The gap is 3.14 eV for Pb2V3Se5O18, 3.0 eV for molybdenum trioxide, 9.4 eV for Al2SiO5, 0.62 eV for distrontium iridium tetroxide, 2.72 eV for Pb3Nb2O8 and 2.67 eV for calcium pyrovanadate (Ca2V2O7).